Reported measurements

Researchers measured Zr0.9869Ba0.0131O2 (P42/nmc, nanostructure, 295 K) and found that its unit cell is a = 3.616 Å, c = 5.175 Å.
When Al2O3 (R-3c) is measured, the unit cell is a = 4.758 Å.